MoN (P63mc, polycrystal) was studied experimentally, and its bulk modulus equals 360 GPa.
Mo5Si3 (I4/mcm) was studied experimentally, and its bulk modulus equals 242 GPa.
VSe2 (P-3m1, powder, 1T trigonal, 300 K) was studied experimentally, and its bulk modulus equals 46.5 GPa.
Mg0.25Fe0.75O (Fm-3m) was studied experimentally, and its bulk modulus equals 151.3 GPa.
As measured, Mg2GeO4 (Pnma) is found to have a bulk modulus of 120 GPa.
Re (P63/mmc, hexagonal close-packed) was studied experimentally, and its bulk modulus equals 360 GPa.
As measured, TlBiS2 (R-3m) is found to have a bulk modulus of 37.6 GPa.
As measured, Pd (Fm-3m) is found to have a bulk modulus of 181 GPa.
HfO2 (P21/c) was studied experimentally, and its bulk modulus equals 195 GPa.
KI (Fm-3m, 295 K) was studied experimentally, and its bulk modulus equals 12 GPa.
As measured, BiI3 (R-3, trigonal layered R-3) is found to have a bulk modulus of 14 GPa.
As measured, SrFe4Sb12 (Im-3, powder, filled skutterudite, 300 K) is found to have a bulk modulus of 91 GPa.